Laboratory data

- TlInSe2 (I4/mcm): Linear compressibility of the c axis (along the chains) of tetragonal TlInSe2 at low pressure, -(1/c) dc/dP, positive for contraction, from data up to 3.3 GPa: value (experimental) 5.93 1e-3 1/GPa